[experimental] BaTi0.96Sn0.04O3 (R3m, 173 K): unit cell = a = 5.667 Å, c = 6.958 Å
[experimental] H7C4SN3 (Pbca, 150 K): unit cell = a = 7.275 Å, b = 10.729 Å, c = 15.499 Å, 10.08 Å³ per atom
[experimental] ErSb2O4Cl (P4212): unit cell = c = 8.792 Å
[experimental] BaV2Ni3H2O10 (C2/m, 293 K): unit cell = 11.60 Å³ per atom
[experimental] Nb3Cl7 (Cmce): unit cell = a = 13.494 Å, b = 12.252 Å, c = 11.019 Å, 22.77 Å³ per atom
[experimental] ZnFe2As2H2O10 (P21/c): unit cell = 10.94 Å³ per atom
[experimental] GaH4C6Se2NCl4 (P21/c, 200 K): unit cell = 17.98 Å³ per atom
[experimental] SmB2Rh3 (P6/mmm): unit cell = a = 5.433 Å, c = 3.109 Å, 13.25 Å³ per atom
[experimental] UPt2Si2 (P4/nmm): unit cell = c = 9.687 Å
[experimental] Sr2IrO4 (I41/acd, powder, tetragonal layered perovskite, K2NiF4-derived, 298 K): unit cell = a = 5.498 Å, c = 25.779 Å
[experimental] NdZnPO (R-3m, trigonal rhombohedral bilayer triangular lattice, hexagonal setting): unit cell = a = 3.976 Å, c = 30.955 Å
[experimental] Hg3PClO4 (P213): unit cell = a = 8.291 Å, 15.83 Å³ per atom
[experimental] CeSiRu (P4/nmm): unit cell = a = 4.197 Å, c = 6.894 Å, 20.24 Å³ per atom
[experimental] H3CN2O (C2/c, 295 K): unit cell = 7.37 Å³ per atom
[experimental] CeDyS3 (Pnma): unit cell = a = 7.344 Å, b = 3.948 Å, c = 15.278 Å, 22.15 Å³ per atom
[experimental] Na3P(SeS)2 (I-43m): unit cell = a = 7.157 Å